The band gap in barium yttrium tantalate (Ba2YTaO6) amounts to around 4.6 eV.

How wide is the band gap in Dy2Mo2O7? It's about 0.17 eV.